Table 8. Forbidden gap of some solids
Material	Eg (eV)
La3Sn5	0
In4SnSe4	1.6
Si0.068Ge0.916Sn0.016	0.71
tin hexaselenohypodiphosphate (Sn2P2Se6)	1.73